Values from experiment

As measured, La1.97Sr0.03CuO4 (Cmce) is found to have a unit cell of a = 5.36 Å, b = 13.2 Å, c = 5.4 Å.
As measured, LiTiO2 (Fm-3m) is found to have a unit cell of a = 4.14 Å.
KBr (Fm-3m) was studied experimentally, and its unit cell equals a = 6.58 Å, 35.7 Å³ per atom.
As measured, Eu10Mn6Sb13 (C2/m, 90 K) is found to have a unit cell of 29.3 Å³ per atom.
As measured, CdH10C4N2Cl4F6 (C2/c, 293 K) is found to have a unit cell of 12.9 Å³ per atom.
As measured, Sr2NiO2Cu2S2 (I4/mmm, powder, tetragonal Sr2Mn3Sb2O2 type) is found to have a unit cell of a = 3.92 Å, c = 18.12 Å.
GaCuO2 (Pna21, 293 K) was studied experimentally, and its unit cell equals a = 5.46 Å, b = 6.61 Å, c = 5.27 Å, 11.9 Å³ per atom.
HoAl2 (Fd-3m, powder) was studied experimentally, and its unit cell equals a = 7.81 Å.